What is the band gap of CsBaAsS₄? It is 2.91 eV.

Ba₂ThCu₂S₅ exhibits a band gap of around 1.86 eV.

The band gap of CuBaSiTe₃ (1.65 eV) is narrower than that of Ba₂YNbO₆ (3.8 eV).